Table 3. Energy gap of some solids
Material	E_g (eV)
KMnCuTe₂	0.95
Hg0.85Mn0.15Se	0.41